E_g(CuLa3GeSe7) = 2.0 eV. LaAuSb2 is a metallic conductor, and has no gap. For Pb0.67La0.22TiO3, the gap is 3.26 eV. The gap of LaIrSi3 is 0 eV, as it is metallic.